Zn2GeO4
Bandgap: 4.68 eV

Hf2Ge
Bandgap: 0 eV

SrCdGeSe4
Bandgap: 1.9 eV

GeP
Bandgap: 0.9 eV